PrO2 possesses a band gap of around 2.0 eV.

PrTi2Al20 is a metallic conductor, and has no band gap.

PrOs4P12 is a metal, with no band gap.

For PrOs4As12, the band gap is zero.